Na8Eu2(Ge2S6)2 has a 2.15 eV band gap. For EuErCuS3, Eg = 1.93 eV.